With a band gap of 0.3 eV, Sr2CeIrO6 is a narrow-gap material.

CeB2Rh2C has no band gap: it is a metal.

CeAuSb2 has no band gap: it is a metal.

The valence and conduction bands of Ce2S3 are separated by approximately 2.0 eV.